For CuPd, the band gap is zero. Pd₂Se has no band gap: it is a metal. For PdAuScAl, the band gap is zero. For AsPd₂, the band gap is zero.